SnCl2 is a wide-gap material with an energy gap of 3.9 eV. Ba8Sn4S15 exhibits an energy gap of approximately 2.31 eV. Ga2SnTa5 has an energy gap of 0 eV. It is a metal. SnS0.8Se1.2 is known to have an energy gap of approximately 1.53 eV. The accepted value for the energy gap of K2HgSnSe4 is 2.01 eV. The accepted value for the energy gap of Sr2SnS5 is about 2.38 eV.